Table 6. Gap of some solids
Material	$E_g$ (eV)
RbIO3	4.0
Rb3Sb2Br9	2.48
Rb2Au2I6	1.11
Bi2Rb	0
Rb2MnP2Se6	2.41
Rb2HC3N3O3	4.96
Rb6Ta4S25	2.35
Rb	0
Rb3Na(MoO4)2	4.84
RbZn2BO3Cl2	6.26